{"formula": "WSe2 (P63/mmc, film, 2 layers, 100 K): In-plane hole effective mass (positive, in free-electron masses) at the valence band edge, the upper WSe2-like band at K, of one WSe2 monolayer stacked with one WS2 monolayer at a 6 degree twist. The sample is a heterobilayer with a single (0001) interface, not a periodic superlattice; the value is the mass itself, not a change, +/- 0.02", "source": "experimental", "value [m_e]": 0.47}